For lead tin fluoride (PbSnF4), $E_g$ = 3.5 eV. Consider RbEuAsS3, which has a bandgap of approximately 2.0 eV. For europium, the bandgap is zero. Cesium europium tribromide is a semiconductor with a bandgap of about 2.9 eV. Europium monoxide (EuO)'s bandgap is 1.12 eV. The valence and conduction bands of europium orthoniobate are separated by around 4.73 eV.